Experimental results

composition	unit cell (experimental)
Ca2Mn3O8 (C2/m)	11.53 Å³ per atom
Ce2Mg17 (P63/mmc)	a = 10.35 Å, c = 10.26 Å, 25.05 Å³ per atom
Ta0.247Hf0.75Nb0.00275W0.00025C0.97 (Fm-3m)	a = 4.59 Å
MnCrF5 (C2/c)	12.86 Å³ per atom
CaAgP (P-62m)	a = 7.045 Å, c = 4.174 Å, 19.93 Å³ per atom
TiNiSn (F-43m, powder)	a = 5.935 Å
Li2PtO3 (C2/m)	b = 8.973 Å
Nd2Zr2O7 (Fd-3m, pyrochlore, 6 K)	a = 10.66 Å
Ag0.05PdTe2 (P-3m1, 295 K)	a = 4.036 Å, c = 5.133 Å
Pt0.80Fe0.20 (Fm-3m)	a = 3.877 Å
HfPtSi (Pnma)	a = 6.544 Å, b = 3.88 Å, c = 7.5 Å
KPH2O4 (I-4)	a = 9.061 Å, c = 10.284 Å, 13.19 Å³ per atom
CuC4O3N3H4 (Pnma, 293 K)	a = 7.992 Å, b = 6.58 Å, c = 12.051 Å, 10.56 Å³ per atom
Rb2Nb2P2S11 (P21/m)	25.52 Å³ per atom
CaAlSiO4F (C2/c, powder, 295 K)	b = 8.506 Å
Nd10Se19 (P42/n)	a = 9.254 Å, c = 16.792 Å, 24.79 Å³ per atom